Energy gap
- MnAs3H4S6N: 2.08 eV
- Mn4Si7: 0.6 eV
- MnSe: 2.5 eV
- MnBi: 0 eV
- MnSb2Se4: 0.31 eV
- Li2MnSnSe4: 2.03 eV